EuErCuS3 has a band gap of around 1.93 eV. La5Cu6.33O4S7 exhibits a band gap of around 2.0 eV. Cu3SbSe4 is characterized by a band gap of 0.31 eV. The band gap in Cu6Si6O24H12 amounts to 3.8 eV. What is the band gap of CuH3C4IN? It is 2.28 eV. Cu0.8Ni0.2 has a band gap of 0 eV. It is a metal.